Band gap
- ScCuCa0.01O2: 3.91 eV
- Ba3In2O5Cu2S0.5Se1.5: 1.44 eV
- lithium iridate: 0.34 eV
- NH₄Zn₂BO₃Cl₂: 6.53 eV